Gd3Sc2Ga3O12 is characterized by a band gap of 6.4 eV.

GaF3 has a 9.8 eV band gap.

LiGaSiS4 is a wide-gap material. Its band gap is about 4.11 eV.

Going from Fe1.4Ga0.6O3 to (Al0.17Ga0.83)2O3, the band gap rises from 2.46 eV to 4.98 eV.

With a band gap of about 2.2 eV, ZnGa2Se4 is a semiconductor.